Table 7. Band gap of some solids
Material	E_g (eV)
Nb8Cu2O21	1.65
barium calcium tungstate (Ba2CaWO6)	3.6
NiMoO4 (C2/m)	2.2
KSc(SeO3)2	5.4